Consider RbAuCl4, which has a band gap of 2.37 eV. AlAu4 is a metallic conductor, and has no band gap. The band gap of Au2Al is 0 eV, as it is metallic. Au has no band gap: it is a metal.